Q: What shear modulus has been measured for CrSi2 (P6222)?
A: 153 GPa.